Table 3. Band gap of some solids
Material	E_g (eV)
Sr2Ni0.2Zn0.8TeO6	4.05
SrTi(PO4)2	3.6